Li5AlSe4
Energy gap: 3.65 eV

La3Se4Cl
Energy gap: 1.75 eV